Cu2EuGeSe4
Forbidden gap: 1.74 eV

UPt4Ge12
Forbidden gap: 0 eV

zinc germanium diarsenide
Forbidden gap: 1.15 eV

TaIrGe
Forbidden gap: 1.64 eV